Gd3WO6Cl3 has a 3.65 eV gap.

Rubidium hexachlorotellurate(IV) (Rb2TeCl6) has a wider gap (2.38 eV) than RhSeCl (1.4 eV).

How wide is the gap in muriate of potash (KCl)? It's around 8.5 eV.